formula, source, unit cell
"Sr3Co2(ClO2)2 (I4/mmm, 298 K)", experimental, "a = 4.007 Å, c = 22.282 Å"